compound	unit cell (lab-measured)
CsUCuS3 (Cmcm, 153 K)	a = 4 Å, b = 15.172 Å, c = 10.326 Å, 26.11 Å³ per atom
ScIrGe (Pnma, powder)	b = 4.115 Å
CH2ON (P21/c)	9.30 Å³ per atom
Cs2SrV4O12 (P4/mmm)	a = 7.916 Å, c = 5.58 Å, 18.40 Å³ per atom